Pb2.8SBr1.8I1.9 is a semiconductor whose bandgap is 2.29 eV. The bandgap in potassium hexaiodoplatinate(IV) (K₂PtI₆) amounts to 1.36 eV. (NH₄)₂PtI₆ is known to have a bandgap of around 1.36 eV. Another example is chromium(III) iodide, with a bandgap of 1.2 eV. Another example is BaBrI, with a bandgap of approximately 5.58 eV. Eg(mercurous iodide) = 2.37 eV. CuTe₂I exhibits a bandgap of 1.2 eV. It takes approximately 6.1 eV to lift an electron across the bandgap of rubidium iodide. Sn₂SbSe₂I₃ (Eg = 1.22 eV) is a semiconductor. With a bandgap of about 2.71 eV, InI₃ (P21/c) is a semiconductor.